With a band gap of about 1.66 eV, Cd0.95Mn0.05Te is a semiconductor. How wide is the band gap in Hg0.316Cd0.684Se? It's 1.03 eV. Consider cadmium phosphide, which has a band gap of around 0.55 eV. For Cd3Se3O10, E_g = 4.39 eV. E_g(Cd0.89Mn0.11Te) = 1.75 eV. Cd2GaAgS4 has a band gap of 2.28 eV. With a band gap of about 2.5 eV, Zn0.07Cd0.93S is a semiconductor. Cd0.2595Hg0.7405Te is characterized by a band gap of approximately 0.16 eV. For Ag5Cd8, the band gap is zero. For Ba2Cd2Cu2S5, the band gap is 2.21 eV.